| Material | $E_g$ (eV) |
|---|---|
| zinc silicon diarsenide | 1.7 |
| Cu₅Zn₈ | 0 |
| BaZn(TeO₃)Cl₂ | 4.48 |
| Ni₂₁Zr₈ | 0 |
| zirconium nickel tin | 0.46 |
| Re₂Zr | 0 |